Li2HgSnSe4 possesses a forbidden gap of approximately 1.93 eV.

BaFe1.79Se3 is characterized by a forbidden gap of around 0.3 eV.

How wide is the forbidden gap in zirconium triselenide? It's 1.1 eV.

The accepted value for the forbidden gap of BaHgSe2 is approximately 1.56 eV.

Antimony selenide iodide (SbSeI) is a semiconductor. Its forbidden gap is approximately 1.7 eV.

It takes 0.6 eV to lift an electron across the forbidden gap of FeAsSe.